Laboratory data

compound & method & value [muB per CoPd] \\
\hline
Co (Fm-3m): Total saturation moment at 0 K of the disordered fcc alloy with half the Co replaced by Pd, per two atoms (one Co and one Pd) & experiment & 2.33 \\